{"formula": "BiI (C2/m, 302 K): Lattice constant a of beta-Bi4I4 (C2/m, single-layer stacking) at 302 K; 0.185 A longer than the 14.1745 A of the same crystal as alpha-Bi4I4 (C2/m, double-layer stacking) at 135 K, thermal expansion included", "source": "lab-measured", "value [A]": 14.359}
{"formula": "MoP (P-6m2, powder, 295 K): Lattice constant c (absolute value) under 20.1 GPa of hydrostatic pressure at room temperature; it shrinks from 3.1993 A at 0.8 GPa in the same run", "source": "lab-measured", "value [A]": 3.1473}
{"formula": "ZrGe2 (Cmcm, film): Mean second-shell Zr-Zr distance (+/-0.02 A) in C49 Zr(Ge1-xSix)2 with a fraction x = 0.68 of the Ge replaced by Si", "source": "lab-measured", "value [A]": 3.69}
{"formula": "BaTiO3 (R3m, film): Mean out-of-plane spacing per perovskite cell, from the one superlattice reflection seen, of a symmetric (001) BaTiO3/BaZrO3 superlattice with 6.67 nm of BaTiO3 and 6.65 nm of BaZrO3 per period (about 16 cells of each); between bulk BaTiO3 (a = 3.992 A, c = 4.036 A) and bulk BaZrO3 (4.192 A)", "source": "lab-measured", "value [A]": 4.084}